MgAgSb and AgAsS2 have bandgaps of 0.16 and 2.08 eV, respectively. Eg(AgPbBiTe3) = 0.28 eV. AgBiTe2 exhibits a bandgap of 0.3 eV. AgCrO2 has a bandgap of approximately 1.68 eV. For CsAgSe4, Eg = 1.63 eV. The bandgap of NaAg2 is 0 eV, as it is metallic. For AgLa3GeS7, the bandgap is around 2.5 eV. K2Ag2SnSe4 is a semiconductor. Its bandgap is around 1.8 eV. What is the bandgap of AgFeSe2? It is 0.23 eV.